EuPdIn has no bandgap: it is a metal. Potassium tetrachloropalladate(II) is a semiconductor whose bandgap is 1.83 eV. The bandgap of palladium monosilicide (PdSi) is 0 eV, as it is metallic. The bandgap of La₃Pd₄Si₄ is 0 eV, as it is metallic. LaPd₂As₂ is metallic, so its bandgap is 0 eV. Ta₂PdSe₆ has no bandgap: it is a metal. How wide is the bandgap in PdPAs? It's 0.45 eV. For Pd₃Sn₂, the bandgap is zero. GePdYb is a metal (E_g = 0 eV). LaPd₂Ge₂ is a metallic conductor, and has no bandgap.